The band gap is 1.84 eV for SbSeBr, 1.28 eV for Tl2HgGeSe4, 2.32 eV for KGaGeSe4 and 1.58 eV for Re6Se8Cl2.